CsAgCl2 (Cmcm, powder, UV-vis absorption) | measured | band gap 4.2 eV
CsYbZnS3 (Cmcm, (010) face, optical measurement on a crystal face) | measured | band gap 2.6 eV
La3Ir3O11 (Pn-3, onset of infrared optical conductivity below about 50 K) | measured | band gap 0.1 eV
CsTi0.5W1.5O6 (Fd-3m, diffuse reflectance) | measured | band gap 3.5 eV
CsYZnSe3 (Cmcm, (010) face, optical) | measured | band gap 2.4 eV
SnS0.77Se0.23 (Pnma, diffuse reflectance) | measured | band gap 1.0 eV
Bi0.90Sb0.10 (R-3m, fit to thermopower against temperature) | measured | band gap 0.02 eV
Ga1.7846Sn0.2154O3 (C2/m, film, transmittance and reflectance) | measured | band gap 4.7 eV
NdClO (P4/nmm, nanostructure) | measured | band gap 4.6 eV
Cs2AgBiBr2.06I3.94 (Fm-3m, optical absorption) | measured | band gap 2.0 eV
Zn2SbN3 (P63mc, near-band-edge photoluminescence, 4.25 K) | measured | band gap 1.6 eV
BaFMgBi (P4/nmm, powder, LaOAgS-type (1111) tetragonal, diffuse reflectance) | measured | band gap 0.9 eV
Ba5Ta4O15 (P-3m1, powder, UV-vis diffuse reflectance) | measured | band gap 4.0 eV
SrS (Fm-3m) | measured | band gap 4.1 eV
BiI (C2/m, at 316 K, by angle-resolved photoemission, on a single crystal) | measured | band gap 0.1 eV
Cd0.265Zn0.735Se (F-43m, zincblende, spectroscopic ellipsometry, 300 K) | measured | band gap 2.3 eV
AgBi(PSe3)2 (R-3, nanostructure, 50 nm, optical transmittance, 300 K) | measured | band gap 1.5 eV
Ag3AsO4 (P-43n, powder, diffuse reflectance) | measured | band gap 1.6 eV
CdS (P63mc, nanostructure, hexagonal (wurtzite), UV-vis diffuse reflectance) | measured | band gap 2.4 eV
SrTiO3 (Pm-3m, powder, photoelectrochemical photocurrent spectrum) | measured | band gap 3.2 eV
SrGa2Te4 (I4/mcm, powder, diffuse reflectance, 295 K) | measured | band gap 0.9 eV
BiCuOS (P4/nmm, powder, infrared diffuse reflectance) | measured | band gap 1.1 eV
LiMgN (Fm-3m, photoacoustic spectroscopy) | measured | band gap 3.2 eV
ZnAl2Se4 (I-4, at 13 K, by optical spectroscopy, on a single crystal) | measured | band gap 3.5 eV